Some typical values of the band gap are 0 eV for Ca₃Ir₄Ge₁₃, 0 eV for B₂Ir₃La, 0 eV for Zr₂Ir, 0.62 eV for Sr₂IrO₄, 0 eV for IrW₃ and 0 eV for EuIr₂Si₂.